Experimental results

formula & method & unit cell \\
\hline
Na4PuO5 (I4/m, 295 K) & experiment & a = 7.519 Å, c = 4.619 Å \\
C3H6P3ON4Cl3 (P-1, 120 K) & experiment & 13.02 Å³ per atom \\
MoS2 (P63/mmc, nanostructure) & experiment & a = 3.149 Å \\
Rh8Pd3Pt9 (Fm-3m) & experiment & a = 3.87 Å \\
KPbO2 (P-1) & experiment & 17.58 Å³ per atom \\
AgOsF6 (Ia-3) & experiment & a = 9.732 Å \\
SrZrO3 (Pnma) & experiment & a = 5.811 Å, b = 8.196 Å, c = 5.791 Å, 13.79 Å³ per atom \\
MgH14SO11 (P212121) & experiment & a = 6.861 Å, b = 11.887 Å, c = 12.013 Å, 9.07 Å³ per atom \\